Values from experiment

[experimental] SrSiO3 (Pm-3m): Approximate pressure at which cubic perovskite SrSiO3 has disappeared completely on decompression from about 38 GPa, leaving a mostly amorphous product: value = 4.7 GPa